What is the energy gap of CeIr₅? It has none, as it is a metal.

Sr₃Ir₄Sn₁₃ has an energy gap of 0 eV. It is a metal.

For LaIr₅, the energy gap is zero.

IrSe₂ is characterized by an energy gap of 1.0 eV.

Ce₃PtIn₁₁ has an energy gap of 0 eV. It is a metal.

The energy gap in Al0.25Ga0.25In0.5P amounts to 2.25 eV.